Values from experiment

[measured] Li2TeS3 (P21/c, powder): highest zone-centre phonon = 364 cm⁻¹
[measured] In0.53Ga0.47As (F-43m): highest zone-centre phonon = 254.3 cm⁻¹
[measured] BaTi2O5 (C2): highest zone-centre phonon = 881.5 cm⁻¹
[measured] CuI (F-43m, 300 K): highest zone-centre phonon = 126 cm⁻¹
[measured] Ag2O (Pn-3m, powder, 300 K): highest zone-centre phonon = 540 cm⁻¹
[measured] FeNbO4 (P2/c, powder, monoclinic, ordered wolframite type): highest zone-centre phonon = 818 cm⁻¹
[measured] GeTe (R3m): highest zone-centre phonon = 123 cm⁻¹
[measured] Sn4As3 (R3m): highest zone-centre phonon = 178 cm⁻¹
[measured] NdVO4 (I41/amd): highest zone-centre phonon = 871.1 cm⁻¹
[measured] C (Fd-3m, diamond cubic): highest zone-centre phonon = 1332 cm⁻¹
[measured] NaS2 (I-42d, powder): highest zone-centre phonon = 482 cm⁻¹
[measured] Hg0.8Cd0.2Te (F-43m, 30 K): highest zone-centre phonon = 154.2 cm⁻¹
[measured] Mn2P2(SeS)3 (R-3, 3.5 K): highest zone-centre phonon = 573.4 cm⁻¹
[measured] Te (P3121, trigonal, 300 K): highest zone-centre phonon = 140 cm⁻¹
[measured] SrO2 (I4/mmm, powder): highest zone-centre phonon = 865 cm⁻¹
[measured] NdMnO3 (Pnma): highest zone-centre phonon = 606.2 cm⁻¹
[measured] Zr1.0104Hf0.0097Si0.9709P0.0073O4 (I41/a): highest zone-centre phonon = 886.4 cm⁻¹
[measured] Ca0.86Sr0.14CuO2 (P4/mmm): highest zone-centre phonon = 583 cm⁻¹
[measured] BiVO4 (I41/amd): highest zone-centre phonon = 858 cm⁻¹
[measured] RbCuC2 (P42/mmc, powder): highest zone-centre phonon = 1949 cm⁻¹
[measured] Hg0.94Cd0.06Te (F-43m, 300 K): highest zone-centre phonon = 149 cm⁻¹
[measured] Al0.89B2 (P6/mmm, 300 K): highest zone-centre phonon = 981 cm⁻¹
[measured] Ba2NiTeO6 (R-3m, polycrystal, 300 K): highest zone-centre phonon = 752 cm⁻¹
[measured] Cu3SbS4 (I-42m, nanostructure): highest zone-centre phonon = 340 cm⁻¹